Band-gap energy
- Li2BaSiSe4: 2.47 eV
- BaFMgBi: 0.9 eV
- BaZr0.84Fe0.16O3: 3.0 eV
- BaGe3: 0 eV